The conduction band of Ag3AuSe2 lies around 0.9 eV above its valence band. Fe2SiSe4 is a semiconductor with a band gap of 0.66 eV. $E_g$(Ba2SnSe3F2) = 2.49 eV. Pb4SeBr6 has a 1.6 eV band gap. Ag2In2SiSe6 is characterized by a band gap of approximately 1.68 eV. It takes 0.9 eV to lift an electron across the band gap of SnSe. Consider K2EuGeSe5, which has a band gap of 1.84 eV. Ga2Se0.3Te2.7 is a semiconductor with a band gap of about 1.15 eV. The valence and conduction bands of Ga2.5As1.5Se1.5 are separated by 1.6 eV. The accepted value for the band gap of TlSbP2Se6 is 1.68 eV.